What is the band gap of CdGa4Sb4Te? It is 0.8 eV.

The band gap of Li2CdSnSe4 is 2.2 eV.

Going from CaCd2P2 to ZnCdSe2, the band gap rises from 1.58 eV to 2.1 eV.

The band gap is 2.49 eV in Cs2CdGe3Se8, against 1.64 eV in Cd0.95Be0.05Te.

Another example is Ca3Ti2O7, with a band gap of 3.94 eV.

Eg(Ca2ZnN2) = 1.6 eV.

CaPt3P has a band gap of 0 eV. It is a metal.

For Ca2InN, the band gap is zero.